Cesium nickel trichloride (CsNiCl3) is known to have a band gap of 3.51 eV. Cs6Sn2Se4(PSe5)2's band gap is around 2.09 eV.